What is the band gap of Pb3Yb? It has none, as it is a metal.

Zr3Pb is a metal (E_g = 0 eV).

Lead(II) iodide (PbI2) exhibits a band gap of 2.32 eV.

How wide is the band gap in Pb5(VO4)3Cl? It's 2.99 eV.

For Pb2Rh, the band gap is zero.

ScNb(PbO3)2 possesses a band gap of 3.2 eV.